The band gap in Ca2CuO3 amounts to 1.7 eV. The accepted value for the band gap of CaIrO3 is around 0.34 eV.